Table 1. Band-gap energy of some solids
Material	Eg (eV)
K2La2Ti3O10	3.6
KCeSiS4	2.68